| Compound | Band-gap energy (eV) |
|---|---|
| Ca2.5Sr0.5Ti2O7 | 3.9 |
| Sr₂V₂O₇ | 2.97 |
| SrLa₂Ti₃O₁₀ | 3.14 |
| SrBi₂O₆ | 1.93 |